With a bandgap of about 2.5 eV, GaS is a semiconductor.

FeGa2.724Al0.276 is a narrow-gap material with a bandgap of around 0.42 eV.

Rh₂Ga₉ is metallic, so its bandgap is 0 eV.

It takes approximately 2.35 eV to lift an electron across the bandgap of (K₃I)SmB₁₂(GaS₄)₃.

The valence and conduction bands of GaTaO₄ are separated by 4.61 eV.

What is the bandgap of MnGa₄? It has none, as it is a metal.

It takes approximately 1.2 eV to lift an electron across the bandgap of Ga2Se0.6Te2.4.

With a bandgap of 1.42 eV, GaAs is a semiconductor.

The bandgap in LaGaS₂O amounts to 3.0 eV.

With a bandgap of around 1.91 eV, GaAs0.6P0.4 is a semiconductor.